Li2BaSiSe4 (E_g = 2.47 eV) is a semiconductor. For TaSe3, the gap is zero. The gap in Ho4O4Se3 amounts to approximately 1.34 eV. Take the gap of PdSSe to be approximately 0.65 eV. LiIn2CuSe4 is known to have a gap of around 1.5 eV. LaOCuSe is characterized by a gap of 2.8 eV.